Band gap
- EuErCuSe₃: 1.79 eV
- UCu₅: 0 eV
- Cu0.75Ag0.2InTe2: 0.93 eV
- Cu₆Si₆O₂₄H₁₂: 3.8 eV
- Cu0.68Ag0.3InTe2: 0.9 eV
- Cu₂ZnSiTe₄: 1.47 eV